When KTcO4 (I41/a) is measured, the unit cell is a = 5.647 Å, c = 12.91 Å.
Researchers measured K2AgBi (C2221) and found that its unit cell is c = 6.33 Å.